[lab-measured] Cr0.9V0.1O2 (P42/mnm, 5 K): saturation moment per atom = 0.5933 μB
[lab-measured] V0.25Cr0.75S1.5 (R-3, 5 K): saturation moment per atom = 0.092 μB
[lab-measured] ZnFe3N (Pm-3m, 5 K): saturation moment per atom = 0.9576 μB
[lab-measured] GdNi2 (Fd-3m): saturation moment per atom = 2.307 μB
[lab-measured] Cu0.9Zn0.1Cr2S4 (Fd-3m, 4.2 K): saturation moment per atom = 0.5857 μB
[lab-measured] TlMnO3.5 (Fd-3m, 10 K): saturation moment per atom = 0.4982 μB
[lab-measured] YbCo2Si2 (I4/mmm, along c, 0.05 K): saturation moment per atom = 0.136 μB
[lab-measured] Ho2Mn2O7 (Fd-3m, powder, 5 K): saturation moment per atom = 1.127 μB
[lab-measured] LaCo5 (P6/mmm, 4.2 K): saturation moment per atom = 1.41 μB
[lab-measured] CeAuSb2 (P4/nmm, along c, 1.5 K): saturation moment per atom = 0.4125 μB
[lab-measured] Gd2NiMnO6 (P21/c, ceramic, monoclinic double perovskite P21/n, 2 K): saturation moment per atom = 1.89 μB
[lab-measured] CeRuPO (P4/nmm, tetragonal ZrCuSiAs type, in the basal plane): saturation moment per atom = 0.3 μB
[lab-measured] Co1.25Mn0.75FeGe (Fm-3m, 5 K): saturation moment per atom = 1.155 μB
[lab-measured] EuCu5 (P6/mmm, 2 K): saturation moment per atom = 1.167 μB
[lab-measured] Mn5Si0.6P0.4B2 (I4/mcm, 5 K): saturation moment per atom = 0.7375 μB
[lab-measured] GdMn2Si2 (I4/mmm, tetragonal ThCr2Si2-type, 5 K): saturation moment per atom = 0.9 μB
[lab-measured] CoV2O6 (P-1): saturation moment per atom = 0.3556 μB
[lab-measured] Co2ZrSn (Fm-3m): saturation moment per atom = 0.4525 μB
[lab-measured] NdCo4Ga (P6/mmm, 4 K): saturation moment per atom = 1.117 μB
[lab-measured] Y3Ni10Co3B2 (P6/mmm, 5 K): saturation moment per atom = 0.1328 μB
[lab-measured] CoS2 (Pa-3, pyrite): saturation moment per atom = 0.3033 μB
[lab-measured] Eu(Sb3Os)4 (Im-3, 1.8 K): saturation moment per atom = 0.3529 μB
[lab-measured] MnCo0.625Fe1.375Ge (Fm-3m, 5 K): saturation moment per atom = 0.9325 μB
[lab-measured] PrMnSi2 (Cmcm, powder, 4.2 K): saturation moment per atom = 1 μB